SnS1.2Se0.8 is a semiconductor with a gap of around 1.71 eV.

What is the gap of SnZrSe₃? It is 1.07 eV.

Eg(HgIn₂Se₄) = 1.45 eV.

For MnGa₂Se₄, Eg = 2.5 eV.

The gap of Sc is 0 eV, as it is metallic.

The accepted value for the gap of ScCuCa0.03O2 is around 3.9 eV.

Sc₆FeTe₂ is metallic, so its gap is 0 eV.

AgScO₂ is a wide-gap material whose gap is about 3.8 eV.

Cu₃ScS₃ is known to have a gap of 1.86 eV.

ScV0.4P0.6O4 is a wide-gap material. Its gap is 3.61 eV.